For Ba2AsSbSe5, $E_g$ = 1.43 eV.

The conduction band of Sm4GaSbS9 lies 2.23 eV above its valence band.

Consider OsSbS, which has a bandgap of 1.2 eV.

Take the bandgap of AgPbSbS3 to be 1.5 eV.

What is the bandgap of InSb? It is around 0.17 eV.

Take the bandgap of Na3Sb to be 1.1 eV.